The conduction band of MnCu₂GeSe₄ lies 1.48 eV above its valence band.

Take the bandgap of copper indium sulfide to be about 1.53 eV.

LaNi₂Cu₃ has a bandgap of 0 eV. It is a metal.

What is the bandgap of LaGdCuO₄? It is around 1.8 eV.